The accepted value for the band gap of CsBa2Nb3O10 is 3.25 eV.

Bi2MoO6 possesses a band gap of about 2.7 eV.